When Pt0.95Au0.05 (Fm-3m, load 9.807 N) is measured, the Vickers hardness is 1.15 GPa.
Researchers measured Nb3.24Ge0.76 (Pm-3n, load 0.98 N) and found that its Vickers hardness is 9.1 GPa.
When AuSbTe (C2/c, load 0.245 N) is measured, the Vickers hardness is 2.71 GPa.
Researchers measured BN (F-43m) and found that its Vickers hardness is 49 GPa.